$E_g$(ZnSnO₃) = 3.5 eV.

$E_g$(In₄SnSe₄) = 1.6 eV.

PbSnF₄ possesses a band gap of 3.5 eV.

K₂Sn₂S₈ and Rb₂Sn₄S₉ have band gaps of 2.16 and 2.56 eV, respectively.

Nb₂SnC is a metal ($E_g$ = 0 eV).